## TePb (Fm-3m, film, 10 nm, 300 K): Blue shift of the room-temperature band-edge photoluminescence peak of a (001) PbTe layer about 10 nm thick between CdTe barriers, relative to a 3 micrometre bulk-like PbTe film (positive means a wider gap in the thin layer)
Experimental results
value: 84 meV

## SiC (P63mc, 6-layer polytype, film): Carrier ionisation energy of As donors in 6H-SiC, positive below the conduction band edge; one value for all lattice sites, dilute As (solubility limit in the low 1e18 cm-3 range), Si or C sublattice not stated
Experimental results
value: 80 meV

## Ca2ZnN2 (I4/mmm, polycrystal): Thermal activation energy (approximate) of semiconducting electrical conduction in undoped polycrystalline Ca2ZnN2. The authors link it to shallow nitrogen-vacancy donors on the strength of their calculations only; the vacancies were not directly identified and their amount is not given. It is not a formation energy
Experimental results
value: 20 meV

## InAgTe2 (I-42d): Depth below the conduction band minimum of the shallower of two donor levels (about 9 and 28 meV) found from electrical data on AgInTe2; the pair is ascribed to the Te vacancy and the In-on-Ag antisite, named in that order, without an explicit one-to-one assignment
Experimental results
value: 9 meV

## Mn(BiTe2)2 (R-3m, film, 3 layers, 8 K): Band gap at the Dirac point of a three-septuple-layer MnBi2Te4 film in its magnetically ordered state at 8 K, from the peak splitting of the zone-centre photoemission spectrum (uncertainty 15 meV)
Experimental results
value: 71 meV

## InSe (R3m): Depth below the conduction band (positive = deeper in the gap) of the impurity level attributed to Cl in chlorine-doped n-type InSe; Cl amount not stated in the abstract
Experimental results
value: 310 meV

## CeO2 (Fm-3m): Activation energy of the electronic conductivity, in its high-temperature Arrhenius regime, of CeO2 with 0.8% of Ce replaced by Nb donors (Ce0.992Nb0.008O2); positive = conductivity rises on heating
Experimental results
value: 189 meV

## Na3Bi (P63/mmc, film, 5 K): Approximate shift of the local Dirac-point energy at Na vacancy sites on the (001) surface of Na3Bi, relative to the mean over the scanned area (positive = upward from the Fermi level, so the vacancy is an acceptor; 24 meV against 20 meV). These are vacancies on the surface Na(2) site, not on the 9-fold Na(1) site in the bulk
Experimental results
value: 4 meV

## CrAgSe2 (R3m, powder): Approximate Heisenberg exchange constant Jc between nearest Cr spins (S = 3/2) in adjacent planes, fitted to the measured spin-wave spectrum (negative is antiferromagnetic, favouring spins that alternate from plane to plane)
Experimental results
value: -0.09 meV

## GaCuS2 (I-42d): Approximate ionisation energy, above the valence-band maximum, of the acceptor in sulfur-annealed CuGaS2, tentatively ascribed to cation vacancies (not specified whether Cu or Ga)
Experimental results
value: 130 meV

## C (P63/mmc, film, 1 layer): Energy of the lower of two weak vibrational features introduced by a single three-coordinated substitutional Si atom in monolayer graphene, above its main resonance at 55 meV
Experimental results
value: 125 meV

## La2NiO4 (Cmce, film, 12 nm, 16 K): Nearest-neighbour Ni-Ni exchange J1 (S = 1, each pair counted once, positive is antiferromagnetic) under nominal +1.0% tensile biaxial strain in the NiO2 plane (on SrTiO3, a = 3.905 Å against the source's bulk 3.868 Å); J1 rises with compression
Experimental results
value: 26.38 meV

## CrAgSe2 (R3m, powder): Approximate Heisenberg exchange constant Jab between nearest Cr spins (S = 3/2) within a plane, fitted to the measured spin-wave spectrum (positive is ferromagnetic)
Experimental results
value: 2.1 meV

## Co3(SnS)2 (R-3m): Energy of the primary (sharpest) electronic bound state at a single sulfur vacancy in the top layer of the S-terminated (0001) cleavage surface, relative to the Fermi level (negative is below it, occupied). This is an electronic level, not a formation energy
Experimental results
value: -283 meV

## SiC (P63mc, 6-layer polytype): Thermal ionisation energy of the neutral sulfur double donor (0/+) in 6H-SiC, as depth below the conduction band edge; the middle of three reported levels
Experimental results
value: 375 meV

## Bi (R-3m, film): Effective thermal gap Eg, from resistivity ~ exp(Eg/2kT), of a Bi/Sb superlattice of 15 A Bi / 3 A Sb (period 18 A) stacked along the trigonal axis, i.e. (0001) interfaces; periods of 27 A and longer are semimetallic
Experimental results
value: 22 meV

## Nb3CrS6 (P6322, 8 K): Heisenberg exchange constant J3 between second-nearest Cr atoms in adjacent Cr planes of CrNb3S6 (6 neighbours at 8.97 A), from a J1-J2-J3 plus easy-plane anisotropy fit to measured spin waves with S = 3/2; negative means ferromagnetic (parallel planes favoured over alternating ones)
Experimental results
value: -0.28 meV

## BiSeI (Pnma, powder, 8 K): Ionization energy (level above the valence-band top) of a deep acceptor in undoped BiSeI, from the 1.282 eV photoluminescence band at 8 K; tentatively assigned to the Bi vacancy by comparison with calculations, not identified directly
Experimental results
value: 240 meV

## GaTe (C2/m, 12 K): Height above the valence band maximum of the deeper of two acceptor levels in as-grown p-type GaTe that are commonly attributed to Ga vacancies (defect identity and site not established directly)
Experimental results
value: 146 meV

## Te (P3121): Binding energy of the shallow bismuth acceptor in trigonal tellurium, about 1.4 meV, counted as positive upward from the valence band top, for dilute (trace) Bi
Experimental results
value: 1.4 meV

## CdTe (F-43m, film, 5 K): Band gap (first heavy-hole to first conduction subband) at 5 K of a (001) superlattice of 40.0 A HgTe wells (about 12 cation planes) and 36.0 A Cd-rich barriers (about 11 planes). The barriers are not pure CdTe but Hg(1-x)Cd(x)Te with mean x about 0.55
Experimental results
value: 190 meV

## GaN (P63mc, film): Donor ionisation energy assigned to the N vacancy, i.e. its level's depth below the conduction-band minimum (positive = below the edge), +/-10 meV, not corrected for screening, at about 5e16 cm-3 irradiation-made donors
Experimental results
value: 64 meV

## SiC (P63mc, 6-layer polytype): Depth below the conduction-band edge of the shallowest oxygen-related donor level in O-implanted 6H-SiC (the donors span 129 to 360 meV, and get shallower on annealing at 1650-1800 degC); dilute O, lattice site not determined
Experimental results
value: 129 meV

## GaAs (F-43m, film): Binding (ionisation) energy of the Hg acceptor in GaAs: depth of its level above the valence-band maximum, dilute limit
Experimental results
value: 52.5 meV